Bandgap
- YbC6: 0 eV
- C2CoTh: 0 eV